CsCe₂CuSe₄ is a semiconductor with a band gap of approximately 1.55 eV. CeNiIn₄ is metallic, so its band gap is 0 eV. For CeIr₂, the band gap is zero. The accepted value for the band gap of CsCdCeSe₃ is 2.4 eV. The band gap of cerium(III) nitride is 0 eV, as it is metallic. Cerium orthoniobate (CeNbO₄) is known to have a band gap of approximately 3.25 eV. CeNiAsO is a metal, with no band gap. CePt₄Ge₁₂ is a metallic conductor, and has no band gap. The band gap of CeNi is 0 eV, as it is metallic. CeFe₄P₁₂ exhibits a band gap of approximately 0.13 eV.